composition & method & bulk modulus [GPa] \\
\hline
BaSe (Fm-3m) & experiment & 43 \\
Li1.99Cs0.01Sr0.97Eu0.03SiO4 (P3121) & experiment & 87 \\
Eu2O3 (Ia-3, nanostructure, cubic C-type) & experiment & 149 \\
MnF2 (P42/mnm) & experiment & 88 \\
CuSbS2 (Pnma) & experiment & 49 \\
NbSi2 (P6222) & experiment & 192 \\
CsPb2Br5 (I4/mcm, tetragonal layered) & experiment & 12 \\
VFe (Im-3m) & experiment & 161 \\
Fe4N (Pm-3m, powder, cubic, 300 K) & experiment & 144 \\
LaSn3 (Pm-3m, 295 K) & experiment & 52 \\
MgAl2O4 (Fd-3m, polycrystal, 294 K) & experiment & 197 \\
NiWO4 (P2/c, powder, monoclinic wolframite) & experiment & 137 \\
Tb (P63/mmc) & experiment & 39 \\
AgSbTe2 (Fm-3m, powder, rocksalt (B1), disordered Ag/Sb, 300 K) & experiment & 45 \\
Zn(CN)2 (Pn-3m, powder, cubic, 300 K) & experiment & 25 \\